Experimental results

[measured] NaSi (C2/c): Highest Ge content x in Na4Si4-xGex (Ge replacing Si) at which crystals were found to keep the C2/c structure of NaSi; from x = 2.8 to 4.0 they are P21/c instead: value = 2.4 Ge atoms per Na4Si4-xGex formula unit